## CuO (C2/c, monoclinic, along b, 300 K)
Experimental results
static permittivity: 11.94

## SiC (P63mc, in the basal plane, from refractive index data)
Experimental results
static permittivity: 9.66

## Sc2O3 (Ia-3)
Experimental results
static permittivity: 14

## CoO (Fm-3m, distorted rocksalt, antiferromagnetic)
Experimental results
static permittivity: 13

## SmTiTaO6 (Pnma, 97% dense)
Experimental results
static permittivity: 41.8

## KBr (Fm-3m, 4.2 K)
Experimental results
static permittivity: 4.52

## CeO2 (Fm-3m)
Experimental results
static permittivity: 23

## TbMnO3 (Pnma, along a, 5 K)
Experimental results
static permittivity: 15.91

## PbTiO3 (P4mm, in the basal plane)
Experimental results
static permittivity: 130

## Al0.99Fe0.01HO2 (Pnma, along c)
Experimental results
static permittivity: 8.335

## Ga2O3 (C2/m, monoclinic beta, along b)
Experimental results
static permittivity: 10.09

## Mg0.88Cu0.12Al2O4 (Fd-3m)
Experimental results
static permittivity: 8.22

## TiZn2O4 (Fd-3m)
Experimental results
static permittivity: 20

## BaTi4O9 (Pmmn, polycrystal)
Experimental results
static permittivity: 38

## SrTiO3 (Pm-3m, ceramic, cubic perovskite)
Experimental results
static permittivity: 340

## ErMn2O5 (Pbam, orthorhombic RMn2O5 type)
Experimental results
static permittivity: 20